La5As2S9Cl3
Bandgap: 2.87 eV

KThCuS3
Bandgap: 2.95 eV

titanium trisulphide
Bandgap: 1.07 eV

Cu2CdGeS1.6Se2.4
Bandgap: 1.61 eV